Reported measurements

formula & method & unit cell \\
\hline
C7H7KO6S (P-1, 293 K) & experiment & 11.05 Å³ per atom \\
Ba2Ca(BO2)6 (R-3) & experiment & a = 7.165 Å, c = 17.68 Å \\
Ag0.068Pd0.932 (Fm-3m, 196 nm) & experiment & a = 3.906 Å \\
Dy2VFeO6 (Pnma) & experiment & a = 5.601 Å, b = 7.609 Å, c = 5.302 Å \\
Ge0.6Sn0.4Bi6Te10 (R-3m, 300 K) & experiment & a = 4.368 Å, c = 102.128 Å \\
Tm (P63/mmc) & experiment & a = 3.543 Å, c = 5.571 Å, 30.27 Å³ per atom \\
C10H4I2O3 (P-1, 100 K) & experiment & 13.62 Å³ per atom \\
Zn2BIr2 (Cmcm) & experiment & a = 2.808 Å, b = 26.571 Å, c = 10.239 Å, 12.73 Å³ per atom \\
KCl0.75Br0.25 (Fm-3m) & experiment & a = 6.361 Å \\
Cs2ZnN12 (Pca21) & experiment & a = 21.98 Å, b = 6.79 Å, c = 7.45 Å, 18.53 Å³ per atom \\
Na2C2O4 (P21/c, powder) & experiment & a = 3.482 Å, b = 5.262 Å, c = 10.432 Å \\
H14C5N3Cl (P21/c, 143 K) & experiment & 8.96 Å³ per atom \\